Reported measurements

- LuPO4 (I41/amd): Pressure at which zircon-type LuPO4 transforms reversibly to the scheelite-type structure on compression: value (measured) 19 GPa
- AlH3 (R-3c): Approximate pressure at which the slopes of the Raman wavenumbers of alpha-AlH3 against pressure change, on compression to 16.9 GPa; the authors suggest a possible monoclinic distortion: value (measured) 8 GPa
- CaCrO4 (I41/amd, powder, 295 K): Pressure at which zircon-type CaCrO4 begins to transform irreversibly to the scheelite-type phase (I41/a) on compression at room temperature; the two phases coexist up to about 12.6 GPa: value (measured) 5.7 GPa
- Ca (Fm-3m, powder): Initial resistance of fcc Ca to volume compression, K0 = -V dP/dV at zero pressure (positive: the cell shrinks as pressure rises), from a third-order Birch-Murnaghan fit of volume against pressure at room temperature, fitted together with K' = 3.22: value (measured) 17.4 GPa